Eg(indium monoarsenide) = 0.36 eV.

What is the bandgap of GaP0.2As0.8? It is approximately 1.65 eV.

What is the bandgap of SrRu₂As₂? It has none, as it is a metal.

Zirconium monoarsenide (ZrAs) has a bandgap of 0 eV. It is a metal.

The bandgap of CaAs₃ (0.17 eV) is narrower than that of Th₃As₄ (0.43 eV).